| Crystal | Energy gap (eV) |
|---|---|
| Gd2Ti2O7 | 3.5 |
| BaTi4O9 | 3.7 |
| Sr3Ti2O5F4 | 3.51 |
| Cs2TiBr2I4 | 1.04 |